- MgB2 (P6/mmm, powder, 298 K): Superlattice period c (one Mg, one Al and two B planes) at 298 K of Mg0.5Al0.5B2, the naturally ordered MgB2/AlB2 superlattice in which single Mg and Al planes alternate along c (n = 1): value (measured) 6.7241 A
- Bi2Se3 (C2/m, powder): Lattice constant c of monoclinic C2/m beta-Bi2Se3 under a pressure of 13.5 GPa at room temperature (cell with beta = 88.31 degrees): value (measured) 8.471 A